Zn0.1Cd0.9Te0.1S0.9 has a band gap of about 2.16 eV.

Cd3In2Te6 has a band gap of 1.16 eV.